Cd₄GeSe₆
Bandgap: 1.77 eV

AgCdAsS₃
Bandgap: 2.2 eV

Cd₃Se₃O₁₀
Bandgap: 4.39 eV

Cd0.9Zn0.1Te
Bandgap: 1.57 eV

CdP₂
Bandgap: 2.02 eV

LaCd₃P₃
Bandgap: 0.73 eV

Pb0.1Cd0.9I2
Bandgap: 2.96 eV

Zn0.83Cd0.17Se
Bandgap: 2.49 eV

Cu2CdGeS2.4Se1.6
Bandgap: 1.75 eV

Cs2NaLa0.995Ce0.005Br6
Bandgap: 5.95 eV